Measured properties

formula & method & value [eV/Mbar] \\
\hline
SiC (P63mc, 6-layer polytype, 29 K): Linear hydrostatic-pressure coefficient of the indirect band gap of 6H-SiC, dEg/dP (positive: the gap widens under compression), from the shift of the nitrogen-bound exciton line P0 up to 50 kbar at 29 K & experiment & 0.2 \\